The forbidden gap of Be22W is 0 eV, as it is metallic. The forbidden gap of Be22Mo is 0 eV, as it is metallic. Cd0.99Be0.01Te is known to have a forbidden gap of 1.53 eV. The accepted value for the forbidden gap of Zn0.59Be0.41Se is 3.64 eV. The forbidden gap of BaSn2S5 (2.35 eV) is narrower than that of BaTa2V2O11 (2.36 eV). How wide is the forbidden gap in BaPd(IO3)4? It's about 1.97 eV. BGGS is a wide-gap material whose forbidden gap is around 3.26 eV. Ba3LaNb3O12 has a 4.07 eV forbidden gap. E_g(barium monoselenide) = 3.7 eV.